Table 2. Bandgap of some solids
Material	E_g (eV)
Zr0.75Nb0.25B2	0
zirconium monogermanide (ZrGe)	0
BaZr0.9999Bi0.0001O3	4.9
RhZr2	0
zirconium trialuminide (ZrAl3)	0
Zr0.2Ti0.8S3	1.19
ZrRhSi	0
SnZrSe3	1.07
zirconium trisulphide	2.1
EuZrS3	1.09